HfIrSi is a metal (E_g = 0 eV). What is the forbidden gap of hafnium trialuminide? It has none, as it is a metal. Ta0.5Hf0.5N0.5O1.5's forbidden gap is about 2.27 eV. HfS0.8Se1.2 is a semiconductor with a forbidden gap of 1.54 eV. Consider lanthanum hafnium oxynitride, which has a forbidden gap of approximately 3.35 eV. For hafnium digermanide, the forbidden gap is zero.